Table 4. Forbidden gap of some solids
Material	E_g (eV)
Mg3Al2Si3O12	8.7
CeSbSe2O	0.6
Sr2ZnCu2(SO)2	2.7
Ti0.875V0.125O2	2.59
samarium orthoniobate (SmNbO4)	4.95
CH4N2O	6.18